Zinc antimonate has a 3.38 eV band gap.

The accepted value for the band gap of SbNbO₄ is approximately 3.1 eV.

EuRu₄Sb₁₂ is metallic, so its band gap is 0 eV.

For Ti₃Sb, the band gap is zero.